The band gap is 3.7 eV for CsGdZnS3, 1.96 eV for BaGdCuSe3, 2.66 eV for GdBrH2, 2.55 eV for Gd2S3, 1.94 eV for Rb2Gd4Cu4S9 and 2.34 eV for GdBi2ClO4.